Laboratory data

- Mn3Ge (P63/mmc, 77 K): Spontaneous volume magnetostriction at 77 K (fractional volume gain from antiferromagnetic order, positive = expansion) of hexagonal Mn-22%Ge with 0.9% Ir added; approximate, and nearly the same as in the Ir-free Mn-22%Ge alloy: value (experimental) 1.3 1e-2 1